The valence and conduction bands of CsLa₂Ti₂NbO₁₀ are separated by about 3.85 eV. Eg(Ti0.99Cu0.01O2) = 3.08 eV. Ti0.75Zr0.25 is metallic, so its gap is 0 eV. CaLa₄Ti₄O₁₅ exhibits a gap of approximately 3.79 eV. Gd₂TiZnO₆ is a wide-gap material. Its gap is about 3.8 eV. Sr0.97La0.03TiO3's gap is 3.12 eV. Titanium(III) oxide chloride has a wider gap (1.8 eV) than Gd₄Ti(SeO)₄ (0.38 eV). Ti₃Co is a metal (Eg = 0 eV). Fe₁₀Ti₁₀O₃₅ possesses a gap of 2.5 eV.